InGaZnO4 (E_g = 3.5 eV) is a wide-gap material. GaAs possesses a band gap of about 1.42 eV. Ga4Fe3 is a metal (E_g = 0 eV). Li0.6Ag0.4GaS2 is characterized by a band gap of 3.4 eV. The conduction band of Na2Ga2SnS6 lies 2.29 eV above its valence band. Another example is Ga2GeSnSe6, with a band gap of 1.98 eV.